Nb2Sn2O7
Band gap: 2.3 eV

CsLa2Ti2NbO10
Band gap: 3.85 eV

Nb2AlC
Band gap: 0 eV

Nb3Te
Band gap: 0 eV

CsNdNb2O7
Band gap: 3.64 eV

Nb3Se5Cl7
Band gap: 1.49 eV